ReSi2 ($E_g$ = 0.13 eV) is a narrow-gap material.

Na2SrSiS4 has a 3.87 eV band gap.

Consider AgYSiS4, which has a band gap of 3.18 eV.

Take the band gap of MgSiO3 to be 8.8 eV.

For CeNiSi2, the band gap is zero.

For CaAlSiN3, $E_g$ = 4.91 eV.

NaAlSi is a metallic conductor, and has no band gap.

It takes 1.55 eV to lift an electron across the band gap of CdSiAs2.

OsSi2 has a 1.4 eV band gap.

UFe2Si2 has a band gap of 0 eV. It is a metal.